formula	value (measured) [A]
Ni(HO)2 (P-3m1, nanostructure): Distance from Fe3+ substituting for Ni to its nearest metal neighbours in the layer (second shell, which the authors label Fe-Fe) in beta-Ni(OH)2 with Fe:Ni = 1:5 (one metal atom in 6), before electrochemical oxidation; an absolute distance from a fit to Fe K-edge X-ray absorption data	3.04
ScF3 (Pm-3m, powder): Approximate position of a new pair-distribution peak that grows as Zr replaces 10-50% of Sc (with interstitial F), assigned to metal-metal pairs across a shared polyhedral edge; shorter than the 4.0 A corner-sharing Sc-Sc distance of undoped ScF3	3.6
Ir (Fm-3m, nanostructure): (111) lattice-plane spacing, by powder X-ray diffraction, of fcc Ir nanoparticles (about 2.5 nm) with 6 at.% of the Ir replaced by Ag; this is the spacing itself, not its change from pure Ir	2.225
BaTi(SiO3)3 (P-6c2): Length of the six short Ba-O bonds under 4.01 GPa of hydrostatic compression (uncertainty 0.011 A), down from 2.758 A at ambient pressure	2.71
CaIrO3 (Cmcm, powder): Lattice constant b (Cmcm, across the layers) under 7.95 GPa at room temperature, down from 9.8816 Å at zero pressure	9.6931
Ca2N (R-3m, powder, 295 K): Lattice constant c (hexagonal axes, across the layers) of layered R-3m Ca2N compressed to 4.1 GPa at room temperature; c is about twice as compressible as a	18.114
AlNi3 (Pm-3m, (111) face): Reduction of the first-to-second-layer distance at the Ni3Al(111) surface of a thick crystal, relative to the bulk spacing (positive = contraction), uncertainty 0.07 A	0.07
MgCO3 (R-3c, powder): Octahedral cation-oxygen bond length, averaged over Mg and Cd, with 10% of the Mg in MgCO3 replaced at random by Cd (2.099 Å in pure MgCO3 in the same work)	2.122
LaVO3 (Pnma, film, 295 K): Length of the long orthorhombic axis (c in Pbnm, b in Pnma), which lies normal to the film, under about +0.5% (tensile) biaxial strain in the Pbnm (001) plane; 7.8486 Å in the unstrained bulk	7.7948
YGa2 (P6/mmm, powder): Lattice constant a of the ambient AlB2-type phase under a hydrostatic pressure of 6.32 GPa, at the onset of the isostructural transition (4.19 A at zero pressure)	4.13
FeSe (P63/mmc, (Pnma setting, 300 K): Lattice constant b (Pnma setting) of FeSe in the orthorhombic MnP-type structure, a distortion of the NiAs-type (P63/mmc) one, at 8.1 GPa and 300 K; the value itself, not a difference	3.457
Cs2NiO2 (I4/mmm): Shorter (apical) alkali–O distance in the AO5 pyramid with all Cs replaced by Rb (Rb2NiO2, x = 1), down from 3.03 Å in Cs2NiO2	2.87
TiZnO3 (R-3, powder): Longer of the two (Zn,Mg)-O bond lengths, averaged over Zn and Mg on the shared site, in ilmenite ZnTiO3 with 60% of the Zn replaced by Mg (absolute length; it shortens as Mg is added, from 2.258 A at 20% Mg)	2.225
BiI (C2/m, 310 K): Lattice constant a of beta-Bi4I4 (C2/m, single-layer stacking) at 310 K; 0.143 A longer than the 14.251 A of alpha-Bi4I4 (C2/m, double-layer stacking) at 300 K	14.394
Bi2TeSe2 (R-3m, powder): lattice constant a (hexagonal axes) of the R-3m phase compressed to 10.7 GPa, where the C2/m phase has begun to form (4.2026 A at 0.4 GPa)	3.9983
YGaO3 (P63cm, 100 K): In-plane (Ga,Mn)-O4 bond length, averaged over Ga and Mn, with half of the Ga replaced by Mn (YGa0.5Mn0.5O3) at 100 K; the Ga-O4 bond quoted for pure YGaO3 at 293 K is 2.0172 A	2.0406
CoPdO2 (R-3m, along a, 300 K): In-plane lattice constant a under 9.9 GPa of hydrostatic pressure at room temperature, down about 1.7% from 2.8304 A at ambient pressure	2.7817
GaN (P63mc, film): Length of the basal Sc-N bonds (X-ray polarisation perpendicular to c) in wurtzite ScxGa1-xN at x = 0.035; the matching Ga-N bond in pure GaN is 1.947 A	2.043
GeS2 (I-42d): Lattice constant c of GeS2 when it takes the HgI2-type P42/nmc structure (high-pressure phase GeS2-III, Z = 2) in place of I-42d; the value of the P42/nmc phase itself, not a difference	10.975
NaAlSi (P4/nmm, powder, 295 K): Lattice constant c under 2.2 GPa of hydrostatic pressure (compression on all axes, not biaxial strain), down from 7.40 Å at 0.25 GPa	7.25
AlF3 (R-3c, powder, 295 K): Hexagonal lattice constant a when compressed to 1.4 GPa (4.9295 Å at zero pressure)	4.877
ZrO2 (P42/nmc, nanostructure): In-plane edge of the pseudo-fluorite cell (√2 times the standard P42/nmc a) of tetragonal ZrO2 with 7 mol% Sc2O3 (13% of cations Sc), 10 nm crystallites; slightly up from 5.08561 Å at 1 mol% Sc2O3	5.0927
C2H8N2 (P21/c, 296 K): Lattice constant b of 1,2-diaminoethane phase III (a pressure-frozen P21/c polymorph, Z=2, distinct from the ambient-pressure form) under 0.2 GPa at 296 K	5.212
CaF2 (Fm-3m, nanostructure): Er-F first-shell bond length around Er3+ on the Ca site in CaF2 with 0.5 mol% Er (8 F neighbours), shorter than the host's Ca-F bond	2.27
Sr5Sn3 (I4/mcm, 293 K): Mean dumbbell bond length between the mixed Si/Sn atoms of the 8-fold site in Sr5Si1.25Sn1.75, where Si replaces 63% of the Sn on that site (shorter than the Sn-Sn bond of 2.896 A in pure Sr5Sn3)	2.7353
P (R-3m, 295 K): Hexagonal stacking-axis lattice constant c of A7 phosphorus under 3.0 GPa of pressure at room temperature, measured on decompression (against 8.604 A at 10.0 GPa)	9.01
CaSiO3 (P-1): Mean (Si,Ge)-O bond length at tetrahedral site T2 (79.4% Ge on that site) in wollastonite with 85% of all Si replaced by Ge; an average over Si and Ge	1.702
C22H14 (P-1, powder): Lattice constant b (longer axis in the herringbone layer) of pentacene at 4.96 GPa hydrostatic pressure, down from 7.813 A at ambient pressure	7.001
Bi2TeSe2 (R-3m, powder): Lattice constant c (hexagonal axes) of rhombohedral Bi2Se2Te compressed to 7.9 GPa	27.66
BaSr(RuO3)2 (P4/mmm, film, 16 nm): Out-of-plane pseudocubic lattice parameter (one perovskite cell) of a Sr0.5Ba0.5RuO3 film under in-plane biaxial compression, with the in-plane lattice clamped to SrTiO3(001) at 3.905 A; room temperature, elongated along the film normal	4.025
Pd (Fm-3m, 300 K): Cubic lattice constant a of fcc Pd compressed to 53.5 GPa at 300 K (quasi-hydrostatic, KCl medium)	3.669
Al2O3 (R-3c, powder, 77 K): Mean Cr-O bond length around Cr on the Al site in AlCrO3 (50% of Al replaced), against a mean Al-O length of 1.915 A in pure Al2O3	1.97